Experiments find that KI (Fm-3m, 300 K) has a linear thermal expansion coefficient of 41 10⁻⁶/K.

Experiment gives CdS (P63mc, along c, 300 K) a linear thermal expansion coefficient of 2.8 10⁻⁶/K.

Experiments find that Bi2Se3 (R-3m, powder, in the basal plane, 270 K) has a linear thermal expansion coefficient of 11 10⁻⁶/K.

Experiment gives B6As (R-3m, powder, in the basal plane, 298 to 1280 K) a linear thermal expansion coefficient of 5 10⁻⁶/K.

Experiment gives BaRuO3 (R-3m, 9-layer polytype, powder, along c, 323 to 873 K) a linear thermal expansion coefficient of 12 10⁻⁶/K.

Experiments find that UNiAl (P-62m, in the basal plane, 300 K) has a linear thermal expansion coefficient of 16 10⁻⁶/K.

Experiments find that Sm (R-3m, along c, 295 K) has a linear thermal expansion coefficient of 19 10⁻⁶/K.

Experiments find that P (Cmce, powder, A17 orthorhombic, along a, 298 to 750 K) has a linear thermal expansion coefficient of 6.5 10⁻⁶/K.